Experiments find that Mg3Al2Si3O12 (Ia-3d, 295 K) has a linear thermal expansion coefficient of 6.63 10⁻⁶/K.
Experiment gives KTa0.63Nb0.37O3 (Pm-3m, 298.15 to 773.15 K) a linear thermal expansion coefficient of 6.585 10⁻⁶/K.
Experiments find that LiTi2O4 (Fd-3m, powder, normal spinel, 293 to 1073 K) has a linear thermal expansion coefficient of 15.6 10⁻⁶/K.
Experiments find that BaZrO3 (Pm-3m, polycrystal, 96% dense, 298 to 1273 K) has a linear thermal expansion coefficient of 7.72 10⁻⁶/K.
Experiment gives Ti0.88Nb0.12 (Cmcm, orthorhombic alpha'' martensite, 323 to 783 K) a linear thermal expansion coefficient of 11 10⁻⁶/K.
Experiments find that HgCl (I4/mmm, in the basal plane, 300 to 450 K) has a linear thermal expansion coefficient of 67.2 10⁻⁶/K.
Experiments find that Nb2O5 (P2/m, powder, along b, 295 to 1273 K) has a linear thermal expansion coefficient of 0 10⁻⁶/K.
Experiment gives LiAl(SiO3)2 (C2/c, along a, 297 to 1033 K) a linear thermal expansion coefficient of 3.8 10⁻⁶/K.
Experiments find that Ti (P63/mmc, polycrystal, 300 K) has a linear thermal expansion coefficient of 8.22 10⁻⁶/K.
Experiment gives AlPO4 (P3121, along c, 298 K) a linear thermal expansion coefficient of 9.7 10⁻⁶/K.
Experiment gives Rh (Fm-3m, 298 K) a linear thermal expansion coefficient of 8.2 10⁻⁶/K.
Experiments find that Ti3SiC2 (P63/mmc, polycrystal, in the basal plane, 298 to 1273 K) has a linear thermal expansion coefficient of 8.6 10⁻⁶/K.
Experiment gives CaAl2SiO6 (C2/c, 298 to 1473 K) a linear thermal expansion coefficient of 9.27 10⁻⁶/K.
Experiment gives FeSO4(H2O) (C2/c, monoclinic kieserite type (alpha), along b, 293 K) a linear thermal expansion coefficient of -17.1 10⁻⁶/K.
Experiments find that NaH3SO5 (Cc, powder, along c, 278 to 304 K) has a linear thermal expansion coefficient of 25 10⁻⁶/K.
Experiment gives Ir0.71Re0.29 (P63/mmc, 293 K) a linear thermal expansion coefficient of 4.91 10⁻⁶/K.
Experiments find that Fe92.42Co4.34Si3.07 (Im-3m, body-centred cubic alpha-iron solid solution, 260 to 310 K) has a linear thermal expansion coefficient of 10.76 10⁻⁶/K.
Experiments find that V2Cu2O7 (C2/c, 295 to 723 K) has a linear thermal expansion coefficient of -3.7 10⁻⁶/K.
Experiments find that ThO2 (Fm-3m, polycrystal, 299 to 1273 K) has a linear thermal expansion coefficient of 9.32 10⁻⁶/K.
Experiment gives Lu (P63/mmc, polycrystal, 295 K) a linear thermal expansion coefficient of 9.9 10⁻⁶/K.
Experiment gives YCrO3 (Pnma, ceramic, orthorhombic perovskite (GdFeO3 type), (Pnma setting, along b, 300 to 900 K) a linear thermal expansion coefficient of 7.25 10⁻⁶/K.
Experiment gives Mg3(BO3)2 (Pnnm, powder, along b, 298 K) a linear thermal expansion coefficient of 13 10⁻⁶/K.
Experiments find that CuAgS (Cmc21, powder, 295 to 361 K) has a linear thermal expansion coefficient of 8.67 10⁻⁶/K.
Experiments find that BPO4 (I-4, powder, in the basal plane, 298 to 1173 K) has a linear thermal expansion coefficient of 12.9 10⁻⁶/K.